Ba2YNbO6 is a wide-gap material. Its band gap is around 3.8 eV. Another example is K4Nb6O17, with a band gap of approximately 3.3 eV. NbN is a metal, with no band gap. Consider CaNbO2N, which has a band gap of approximately 2.0 eV.